Consider Ba3FeS4Cl, which has a band gap of 1.65 eV. Iron monosilicide's band gap is 0.06 eV.